Take the gap of NaAsS2 to be approximately 2.23 eV.

Ca2CdAs2 is known to have a gap of 1.0 eV.

KSnAs's gap is 0.65 eV.

As3W2 is a metal, with no gap.